Ca2GdSbO6
Bandgap: 4.7 eV

GaSb
Bandgap: 0.7 eV

KSb
Bandgap: 0.9 eV

FeNiSb6
Bandgap: 0.16 eV